Reported measurements

composition & method & unit cell \\
\hline
NdMnSi (P4/nmm, powder) & experiment & c = 7.28 Å \\
C14H10Cl10O2Ti2 (P-1, 123 K) & experiment & a = 8.171 Å, b = 8.851 Å, c = 9.566 Å \\
Na3In(SO4)3 (R-3, powder) & experiment & a = 13.97 Å, c = 8.871 Å \\
URhAl (P-62m, 295 K) & experiment & c = 4.021 Å \\
Al2Se3 (Cc) & experiment & 24.63 Å³ per atom \\
Sm0.2Pr0.3Sr0.5MnO3 (Pnma, orthorhombic perovskite, Pnma setting, 300 K) & experiment & a = 5.43 Å, b = 7.647 Å, c = 5.473 Å \\
Hg0.82Ba2Ca2Cu3.18O8.13 (P4/mmm) & experiment & c = 15.832 Å \\
PrBPt3 (P4mm) & experiment & a = 3.995 Å, c = 5.061 Å, 16.15 Å³ per atom \\
K4ZnP2 (R-3m) & experiment & a = 5.664 Å \\
C12H5Cl (P-1, 200 K) & experiment & 10.75 Å³ per atom \\
LaNiO3 (R-3c) & experiment & a = 5.457 Å, c = 13.146 Å, 11.30 Å³ per atom \\
KCSN (Pbcm) & experiment & c = 7.606 Å \\
Mg2C3 (Pnnm, powder) & experiment & a = 5.279 Å \\
Na3SiH5O6 (Pbca) & experiment & a = 6.059 Å, b = 10.47 Å, c = 18.704 Å, 9.89 Å³ per atom \\
LuNiAl (P-62m, polycrystal) & experiment & a = 6.943 Å, c = 3.757 Å \\
Ag3CuS2 (I41/amd, powder, tetragonal jalpaite, 300 K) & experiment & a = 8.648 Å, c = 11.788 Å \\
CuCoO2 (R-3m, 3-layer polytype, powder) & experiment & a = 2.849 Å, c = 16.92 Å \\
NbF5 (C2/m, powder, 293 K) & experiment & a = 9.627 Å, b = 14.456 Å, c = 5.128 Å \\
BaZn2Si2 (I4/mmm) & experiment & a = 4.5 Å, c = 10.2 Å \\
VCu3S4 (P-43m) & experiment & a = 5.379 Å, 19.45 Å³ per atom \\
C18H8B2N4O4 (P-1, 173 K) & experiment & a = 5.962 Å, b = 6.024 Å, c = 12.686 Å \\
FeHO2 (Cmcm, 295 K) & experiment & a = 3.08 Å, b = 12.5 Å, c = 3.87 Å \\
PrAlGa (P6/mmm) & experiment & a = 4.351 Å, c = 4.261 Å \\
C12H12F12 (P-1, 293 K) & experiment & a = 6.365 Å, b = 6.829 Å, c = 8.949 Å \\
C6H4Cl (P-1, 125 K) & experiment & 10.75 Å³ per atom \\
H18PtC6N6Cl2 (P21/c, 120 K) & experiment & 9.57 Å³ per atom \\
TiS2 (P-3m1) & experiment & c = 5.7 Å \\
Ti4NiBi2 (I4/mcm) & experiment & c = 4.814 Å \\
YbH4I3O11 (P-1) & experiment & 12.66 Å³ per atom \\
Zn4Si2H4O10 (Imm2, orthorhombic hemimorphite) & experiment & a = 8.37 Å, b = 10.722 Å, c = 5.118 Å \\
BaSb2Se4 (P21/c) & experiment & 29.31 Å³ per atom \\
Ti0.99C0.50N0.51 (Fm-3m) & experiment & a = 4.281 Å \\